How wide is the bandgap in Sn0.97Ni0.03O2? It's 3.76 eV.

CdSnSBr2 and Li4SnS4 have bandgaps of 2.72 and 3.54 eV, respectively.

Cu2Sn0.5Si0.5S3 is characterized by a bandgap of about 1.4 eV.